Cs2Hg3S4 exhibits a gap of 2.81 eV. The gap in CsTi0.5W1.5O6 amounts to 3.5 eV. The gap is 4.17 eV in CsAgCl2, against 1.55 eV in Cs2FeAgCl6. What is the gap of Cs2Tl2Cl6? It is 2.5 eV. Another example is Cs2LiVO4, with a gap of 3.7 eV. Cs3Bi2Br4.48Cl4.52 (E_g = 2.78 eV) is a semiconductor. CsPbBr1.8Cl1.2's gap is about 2.53 eV. Consider CsZnHoTe3, which has a gap of approximately 2.12 eV. CsGaSe3 possesses a gap of approximately 2.17 eV.